| Compound | Band gap (eV) |
|---|---|
| CsCdCl3 | 4.75 |
| Rb2ZrCl4Br2 | 3.78 |
| Hg7InS6Cl5 | 2.54 |
| BiSbYO4Cl | 2.35 |
| BiSCl | 1.89 |
| LaCl3 | 7.0 |
| CuAlBr2Cl2 | 4.39 |
| K2SbF2Cl3 | 4.01 |
| CsPbBr2.1Cl0.9 | 2.47 |
| Cs2HfCl6 | 5.6 |